PbTe0.55Se0.35S0.1 exhibits a band gap of 0.32 eV.

PdPS possesses a band gap of 1.4 eV.

It takes about 1.48 eV to lift an electron across the band gap of Pb9Sb22S42.

For CeS, the band gap is zero.

For GeV4S8 (F-43m), Eg = 0.3 eV.

For RuS1.92, the band gap is 1.29 eV.

Ir6In32S21 is known to have a band gap of 1.48 eV.

Going from Pb5S2I6 to RbBiGeS4, the band gap rises from 1.8 eV to 2.23 eV.

For Tl3Bi3(PS4)4, the band gap is 1.88 eV.